Table 4. Bandgap of some solids
Material	E_g (eV)
Rb2Ba(MoO4)2	4.4
Rb2Te	3.3
ReSi	0
Re3B	0
Mo3Re	0
ReSeS	1.39
Ce2Re3Si5	0
VRe3	0
LaRh3B	0
Bi4Rh	0